Table 4. Bandgap of some solids
Material	$E_g$ (eV)
YbNi2	0
YbSe	1.35
YbAlO3	5.0
NaYbO2	4.5
YbZnSn	0
YbAl3	0
YbNbO4	4.9
YbV2BiO8	2.6
Sr2ZnGe2O7	4.31
ZnAs	0.9